For Bi2Te2S, the band gap is around 0.22 eV.

RhBi2 is a metallic conductor, and has no band gap.

Bismuth disulfide has a 1.1 eV band gap.

Bismuth tetroxide has a 2.0 eV band gap.

CaMnBi2 is a metal (E_g = 0 eV).

Nb3Bi has no band gap: it is a metal.

For Bi0.6Dy0.4VO4, the band gap is around 2.62 eV.

GeBi4Te7 (E_g = 0.21 eV) is a narrow-gap material.

Bi2ClIO2 (E_g = 1.86 eV) is a semiconductor.

It takes 0.29 eV to lift an electron across the band gap of Pb7Bi4Se13.